ThBe13 is a metal, with no band gap.

ThPd2B2C is metallic, so its band gap is 0 eV.

Ge12Pt4Th has a band gap of 0 eV. It is a metal.

Ir3Th7 is a metal, with no band gap.